| Material | $E_g$ (eV) |
|---|---|
| La₅Rh₄ | 0 |
| LaGdCuO₄ | 1.8 |
| LaS1.86Se0.14 | 2.5 |
| lanthanum diiodide | 0 |